CsBi4Te6 is characterized by a gap of approximately 0.1 eV. The gap is 2.1 eV in MnCdTe2, against 1.52 eV in Te3Cl2. Tl2Hg3Te4 is known to have a gap of around 0.9 eV. BiPdTe is a metal, with no gap. ScTc2 is a metallic conductor, and has no gap.